AlH3
Bandgap: 3.72 eV

Ba1.812H2.618Br
Bandgap: 3.1 eV

C4H8N2O3
Bandgap: 4.95 eV

KH2PO4
Bandgap: 7.0 eV